Some typical values of the band gap are 0.23 eV for ScPdSb, 0 eV for UPd2Sn, 0 eV for palladium monoantimonide, 0 eV for Pd2HfIn, 2.12 eV for P2Pd3S8 and 0.1 eV for yttrium palladium bismuthide (YPdBi).